| Crystal | $E_g$ (eV) |
|---|---|
| La3Sb4Au3 | 0.15 |
| YPtSb | 0.16 |
| InSb | 0.17 |
| NdOs4Sb12 | 0 |
| Mg3Sb1.2Bi0.8 | 0.24 |
| CrSb2 | 0.16 |